Table 4. Gap of some solids
Material	$E_g$ (eV)
Si6O3H6	2.6
dicobalt silicide	0
silicon(IV) oxide (SiO2)	9.0
CeMo2Si2C	0
CeRh2Si2	0
Ce3Br(SiS4)2	2.82
Co4Sc5Si10	0
Tl2SiSe3	2.1
osmium disilicide (OsSi2)	1.4
SiBiTe3	0.25